For Cd2P3Cl, the energy gap is about 1.87 eV. Rb2ZrCl4Br2's energy gap is about 3.78 eV. Take the energy gap of Pb2TiOF(SeO3)2Cl to be 3.34 eV. It takes around 6.0 eV to lift an electron across the energy gap of KClO4. What is the energy gap of Nb3Se5Cl7? It is 1.49 eV. Take the energy gap of CsPb2Cl5 to be 4.27 eV. The energy gap in CuAlCl4 amounts to approximately 4.39 eV. KCl is an insulator whose energy gap is around 8.5 eV. The accepted value for the energy gap of Cs2SnCl4.86Br1.14 is approximately 4.03 eV. The valence and conduction bands of CaCl2 are separated by 10.5 eV.